Chromium(III) vanadate (CrVO4) (E_g = 2.6 eV) is a semiconductor. The bandgap of Cr2Ge2Te6 is 0.6 eV. Another example is Sr2CrNbO6, with a bandgap of about 2.36 eV. The bandgap of copper(I) chromite is 3.2 eV. ZnCr2Se4's bandgap is approximately 1.28 eV. The bandgap of Cr3B4 is 0 eV, as it is metallic.